Measured properties

In the laboratory, C7H7OS (P-1, 298 K) shows a unit cell of 10.43 Å³ per atom.
In the laboratory, Ti4CoBi2 (I4/mcm) shows a unit cell of a = 10.506 Å.
In the laboratory, NaMgF3 (Pnma) shows a unit cell of a = 5.49 Å, b = 7.668 Å, c = 5.362 Å, 11.29 Å³ per atom.
According to lab measurements, W2I4O3 (C2/m, 100 K) has a unit cell of b = 7.488 Å.